Values from experiment

In the laboratory, KUO3 (Pm-3m, by x-ray absorption spectroscopy) shows a lanthanide valence of 5.